For Na3BiO4, the band gap is about 2.61 eV.

The valence and conduction bands of NaSbO3 are separated by around 3.6 eV.